Take the band gap of MgY2S4 to be around 2.38 eV. LiLaSiS4 possesses a band gap of about 3.71 eV. The valence and conduction bands of RuS2 are separated by about 1.3 eV. Li2RuO3 possesses a band gap of 0.11 eV. Another example is RuSi, with a band gap of around 0.26 eV. Si4P4Ru exhibits a band gap of approximately 1.9 eV. Take the band gap of Ru2Ge3 (high-temperature) to be 0.34 eV. For PRuTi, the band gap is zero. The band gap of URuSn is 0 eV, as it is metallic. LuRuB2 is a metal (Eg = 0 eV).